Task: give the experimental result for NaCl (Fm-3m, 295 K).
Answer: Grüneisen parameter 1.6

Q: What Grüneisen parameter has been measured for Sb (R-3m, 283 K)?
A: 1.

Task: give the experimental result for CrSi2 (P6222, 295 K).
Answer: Grüneisen parameter 2

Q: What Grüneisen parameter has been measured for RbCl (Fm-3m, 298.15 K)?
A: 1.5.

Q: What Grüneisen parameter has been measured for MgO (Fm-3m, 300 K)?
A: 1.5.

Q: What Grüneisen parameter has been measured for CoSb3 (Im-3, powder, 300 K)?
A: 1.3.